Nb3Bi has no band gap: it is a metal. NbBe12 is a metallic conductor, and has no band gap. NbRuB has a band gap of 0 eV. It is a metal. FeNb2O6's band gap is about 2.08 eV.